Table 6. Gap of some solids
Material	E_g (eV)
K2Cu2ThS4	2.17
Hf3Co(CuS4)2	0.22
TaCuS3	1.24
Cu0.88Ag0.1InTe2	0.96
La2CuSbS5	2.06
Cu0.7Zn0.3	0
CuAl	0
Cu1.95Zn1.1Sn0.96Se4	1.01
RbCu2VS4	1.45
Cu6Ge6O18	3.47